Table 4. Bandgap of some solids
Material	E_g (eV)
Ni2Mo3O8	1.7
Mo7Ir3	0
Cs2Mo12Se14	0
TlMo6O17	0
Y2Mo4O15	3.5
SnMo6Se8	0